Band gap
- ZrSe2: 1.2 eV
- Ru2Zr: 0 eV
- Zr5Sb3: 0 eV
- ZrIr2: 0 eV